Reported measurements

formula	band gap (lab-measured) [eV]
Ca3Cu2O4Cl2 (I4/mmm, scanning tunnelling spectroscopy, 77 K)	1.4
Zn0.74Mg0.26O (P63mc, 19 nm, wurtzite, optical transmission)	3.9
NiAl2O4 (Fd-3m, nanostructure, UV-visible diffuse reflectance)	4.15
CuCl (F-43m, 2 K)	3.39
Al0.49Ga0.51N (F-43m, picosecond ultrasonics)	4.5
GeSe (Pnma, optical absorption)	1.0
LiIn2CuSe4 (I-42d)	1.5
Zn0.978Cu0.022O (P63mc, film, optical transmittance)	3.18
Cs3Sb2Cl9 (P321, powder, diffuse reflectance)	2.96
CsI (Pm-3m)	6.2
Cu2ZnGeS4 (I-4, optical transmission, 300 K)	2.07
InAgS2 (I-42d, 300 K)	1.87